The accepted value for the band gap of Ne is about 21.58 eV.

The accepted value for the band gap of NdCrO3 is approximately 3.1 eV.

For NdO, the band gap is zero.

NdOs4As12 has a band gap of 0 eV. It is a metal.